Values from experiment

Experiments find that K2Cr3As3 (P-6m2, ceramic, hexagonal quasi-one-dimensional, calorimetric) has a Debye temperature of 218 K. Experiments find that Sr2CuO3 (Immm, calorimetric) has a Debye temperature of 471 K. Experiments find that BiPd (P21, monoclinic alpha, calorimetric) has a Debye temperature of 162 K. Experiment gives KCl (Fm-3m, elastic) a Debye temperature of 234 K. Experiments find that Gd (P63/mmc) has a Debye temperature of 182 K. Experiment gives Zr2Ni0.4Fe0.6 (I4/mcm, calorimetric) a Debye temperature of 237 K. Experiment gives CeO2 (Fm-3m, polycrystal, calorimetric) a Debye temperature of 455 K. Experiment gives Sn2Pd (I41/acd, tetragonal, calorimetric) a Debye temperature of 172 K.